Some typical values of the band gap are 3.67 eV for Pb2NbO2(SeO3)2Cl, 1.9 eV for CuNb2O6, 3.77 eV for BaNb2O6 and 0 eV for Nb3Ga.